MgB2 (P6/mmm) by measurement -> unit cell a = 3.09 Å, c = 3.52 Å
Zn(CN)2 (Pn-3m, powder, cubic, CN disordered, 14 K) by measurement -> unit cell a = 5.92 Å
CrNiO3 (R-3c) by measurement -> unit cell a = 4.93 Å, c = 13.5 Å
C11H8O3 (P-1, 273 K) by measurement -> unit cell 9.9 Å³ per atom
CoPH10C5NO6 (P21/c, 173 K) by measurement -> unit cell 9.0 Å³ per atom
EuAgBi (P63/mmc) by measurement -> unit cell a = 4.88 Å, c = 8.14 Å, 27.9 Å³ per atom
LiMnO2 (Pmmn, powder) by measurement -> unit cell a = 2.81 Å, b = 4.58 Å, c = 5.75 Å
ZrV2Ga4 (I4/mmm) by measurement -> unit cell a = 6.46 Å, c = 5.21 Å
SbSI (Pnma) by measurement -> unit cell a = 8.52 Å, b = 4.1 Å, c = 10.13 Å, 29.5 Å³ per atom
C8H5FeNO2S (P21/m, 100 K) by measurement -> unit cell 12.3 Å³ per atom
GaIr (Pm-3m) by measurement -> unit cell a = 3 Å, 13.6 Å³ per atom
VS2 (P-3m1, film, 1 layer) by measurement -> unit cell a = 3.26 Å
Li (Im-3m, 98 K) by measurement -> unit cell a = 3.48 Å
RhTeCl (C2/m) by measurement -> unit cell c = 6.65 Å
BaThO3 (Pm-3m) by measurement -> unit cell a = 4.48 Å, 18.0 Å³ per atom
YCd4B3O10 (Cm, 293 K) by measurement -> unit cell 11.9 Å³ per atom
Ba2SmCu3O7 (Pmmm) by measurement -> unit cell a = 3.85 Å, b = 3.91 Å, c = 11.73 Å, 13.6 Å³ per atom
K2Cu3S3O13 (C2/c) by measurement -> unit cell 14.3 Å³ per atom
NaB15 (Imma) by measurement -> unit cell a = 5.85 Å, b = 10.3 Å, c = 8.41 Å, 7.9 Å³ per atom
C7H11NOS (P-1, 292 K) by measurement -> unit cell 9.0 Å³ per atom
Sr2CuTe0.5W0.5O6 (I4/m) by measurement -> unit cell a = 5.43 Å, c = 8.43 Å
K2Zn3SnAs4 (P-3m1, 173 K) by measurement -> unit cell a = 4.2 Å, c = 8.15 Å
Re7Hf3 (P63/mmc, hexagonal C14 Laves phase, 300 K) by measurement -> unit cell a = 5.24 Å, c = 8.58 Å
CoAl0.6Fe1.4O4 (Fd-3m) by measurement -> unit cell a = 8.33 Å